Values from experiment

RhSi (P213, give or take 0.08, from 10 to 295 K, by optical reflectivity, on a single crystal) by measurement -> plasma energy 1.4 eV
Sr2RuO4 (I4/mmm, in the basal plane, 290 K) by measurement -> plasma energy 3.4 eV
NbN (Fm-3m, film) by measurement -> plasma energy 11 eV
GdCu2Ge2 (I4/mmm, in the basal plane, 295 K) by measurement -> plasma energy 3.3 eV
V3Si (Pm-3n) by measurement -> plasma energy 3.4 eV